Measured properties

ZrGeTe (P4/nmm, tetragonal ZrSiS-type (PbFCl-type), 300 K) by measurement -> unit cell a = 3.87 Å, c = 8.58 Å
SmAgZnP2 (P-3m1) by measurement -> unit cell a = 4.12 Å, c = 6.69 Å
Zn2Mo3O8 (P63mc, 18 K) by measurement -> unit cell a = 5.77 Å, c = 9.91 Å, 11.0 Å³ per atom
H5C2NO (P21/c, 203 K) by measurement -> unit cell 9.0 Å³ per atom
AgSbPbS3 (P21/c) by measurement -> unit cell 23.7 Å³ per atom
Y0.58La0.42 (P63/mmc) by measurement -> unit cell a = 3.7 Å, c = 5.91 Å
VCdBiO5 (Pna21) by measurement -> unit cell a = 14.28 Å, b = 5.5 Å, c = 11.7 Å, 14.4 Å³ per atom
AlFeO3 (R-3c, 4 K) by measurement -> unit cell a = 4.91 Å, c = 13.39 Å
PrGa1.02Si0.98 (I41/amd, 120 K) by measurement -> unit cell a = 4.22 Å
C21H19N (P-1, 293 K) by measurement -> unit cell 9.4 Å³ per atom
GdS2 (P21/c) by measurement -> unit cell a = 7.93 Å
BaSi3Pt (I4mm) by measurement -> unit cell a = 4.41 Å, c = 10.02 Å